| Crystal | Band gap (eV) |
|---|---|
| Cr2S3 | 0.9 |
| CsPbBr1.8Cl1.2 | 2.53 |